Ytterbium monoarsenide (YbAs) has a bandgap of 0 eV. It is a metal. $E_g$(ytterbium hexaboride) = 0.3 eV. YbCuGe is metallic, so its bandgap is 0 eV. Ytterbium sesquioxide is a wide-gap material. Its bandgap is 4.9 eV. YbPd is a metal ($E_g$ = 0 eV). Ytterbium monosulfide (YbS) is a semiconductor with a bandgap of about 1.0 eV. CsHgYSe₃ exhibits a bandgap of about 2.54 eV. The bandgap of yttrium scandium aluminium garnet (Y₃Sc₂Al₃O₁₂) is about 6.0 eV. YAl₂Si₂ is metallic, so its bandgap is 0 eV. For Ba₂YInSe₅, $E_g$ = 2.31 eV.